Titanium diselenide has a 0.08 eV bandgap.

Bi1.5Sb0.5Te1.7Se1.3 is characterized by a bandgap of about 0.24 eV.